As measured, MgNi3C0.887 (Pm-3m, 295 K) is found to have a unit cell of a = 3.795 Å.

Ca2SiIr2 (C2/c) was studied experimentally, and its unit cell equals 20.21 Å³ per atom.

As measured, YV4(CuO4)3 (Im-3, polycrystal) is found to have a unit cell of a = 7.288 Å.

As measured, HgBr2 (Cmc21) is found to have a unit cell of a = 4.628 Å, b = 6.802 Å, c = 12.476 Å.

As measured, Ho2Ge2O7 (P41212, powder, tetragonal) is found to have a unit cell of a = 6.804 Å, c = 12.373 Å.

As measured, TbSF (P4/nmm, 293 K) is found to have a unit cell of a = 3.81 Å, c = 6.839 Å.

CdP2O6 (Pbca) was studied experimentally, and its unit cell equals a = 7.037 Å, b = 9.607 Å, c = 13.7 Å, 12.86 Å³ per atom.

KLiC2 (Pmmn) was studied experimentally, and its unit cell equals a = 4.159 Å.

LaMn2Si0.36Ge1.64 (I4/mmm, 295 K) was studied experimentally, and its unit cell equals a = 4.181 Å, c = 10.891 Å.

As measured, C7H9ClN3O3 (P-1, 100 K) is found to have a unit cell of 10.01 Å³ per atom.

As measured, Nb6Si7Ni16 (Fm-3m, powder) is found to have a unit cell of a = 11.244 Å.

P2S2O3 (I-4c2) was studied experimentally, and its unit cell equals a = 9.065 Å, c = 13.55 Å, 19.88 Å³ per atom.

As measured, Na3LiY3P3CO15F2 (P-42m) is found to have a unit cell of a = 11.163 Å, c = 11.167 Å, 12.42 Å³ per atom.

Sc6RuTe2 (P-62m, polycrystal, 295 K) was studied experimentally, and its unit cell equals c = 3.855 Å.

BaCuP2O7 (P-1) was studied experimentally, and its unit cell equals 12.84 Å³ per atom.

NpOs2 (Fd-3m) was studied experimentally, and its unit cell equals a = 7.528 Å, 17.78 Å³ per atom.

KTmS2 (R-3m) was studied experimentally, and its unit cell equals a = 3.976 Å.

ScFe2 (P63/mmc, powder, 300 K) was studied experimentally, and its unit cell equals a = 4.974 Å, c = 8.135 Å.

Ba4Br6O (P63mc, 173 K) was studied experimentally, and its unit cell equals c = 7.859 Å.

CaMn6SiO12 (I41/acd) was studied experimentally, and its unit cell equals a = 9.45 Å, c = 18.84 Å, 10.52 Å³ per atom.

VNiH14O8F4 (P-1, 100 K) was studied experimentally, and its unit cell equals 8.59 Å³ per atom.

C5H4 (P21, 296 K) was studied experimentally, and its unit cell equals 10.06 Å³ per atom.

Mg3BH3O3F3 (P63/m) was studied experimentally, and its unit cell equals a = 8.86 Å, c = 3.102 Å, 8.11 Å³ per atom.

As measured, Zn2H6C6N9Cl (Pnma, 293 K) is found to have a unit cell of a = 7.509 Å, b = 9.912 Å, c = 17.457 Å, 13.54 Å³ per atom.

CaV3O7 (Pnma, 237 K) was studied experimentally, and its unit cell equals a = 10.436 Å, b = 10.368 Å, c = 5.291 Å, 13.01 Å³ per atom.

As measured, MgSiO3 (Pbca, powder, 293 K) is found to have a unit cell of b = 18.23 Å.

MgF2 (P42/mnm) was studied experimentally, and its unit cell equals a = 4.621 Å, c = 3.016 Å, 10.73 Å³ per atom.

As measured, Cs3SbSe3 (P213) is found to have a unit cell of a = 10.592 Å, 42.44 Å³ per atom.

As measured, CsPbBr3 (Pnma, powder) is found to have a unit cell of c = 8.218 Å.

V3Pt7 (Fm-3m) was studied experimentally, and its unit cell equals a = 3.872 Å.

As measured, Rb (Pnma) is found to have a unit cell of a = 5.74 Å, b = 4.64 Å, c = 12.38 Å, 82.43 Å³ per atom.

As measured, Y6NiI10 (P-1, 293 K) is found to have a unit cell of 36.06 Å³ per atom.